Measured properties

| compound | shear modulus [GPa], measured |
|---|---|
| BaBi1.98Sm0.02Nb2O9 (I4/mmm) | 48.45 |
| GaSb (F-43m) | 34.2 |
| Fe (Im-3m, polycrystal, 300 K) | 78 |
| Zr2.025Ni2Sn0.975 (P42/mnm, 99.1% dense, 295 K) | 65.5 |
| Ta4AlC3 (P63/mmc) | 132 |
| VN (Fm-3m) | 156 |
| Mo0.523Ti0.467C0.010 (Im-3m, 295 K) | 59.3 |
| KNaNb2O6 (Amm2) | 47.2 |
| ThO2 (Fm-3m, 298 K) | 97.2 |
| SiO2 (P3121, 295 K) | 44.3 |
| GaN (P63mc) | 123 |
| Hf (P63/mmc) | 55.8 |
| SnO2 (P42/mnm) | 101.8 |
| ThO2 (Fm-3m, polycrystal, 298 K) | 100.6 |
| CaMg(SiO3)2 (C2/c, powder) | 73 |
| SnGe3Te4 (R3m) | 16.5 |
| Ti5Si3 (P63/mcm) | 96 |
| Mg2Si0.3Sn0.7 (Fm-3m, cubic antifluorite, 300 K) | 35.7 |
| V15Ti (Im-3m) | 45.2 |
| TiN (Fm-3m) | 187 |
| MgSiO3 (Pbca) | 76.8 |
| Ti3SiC2 (P63/mmc, 298 K) | 133.6 |
| Ir (Fm-3m) | 209.9 |
| Ti4AlN3 (P63/mmc, polycrystal, 295 K) | 127 |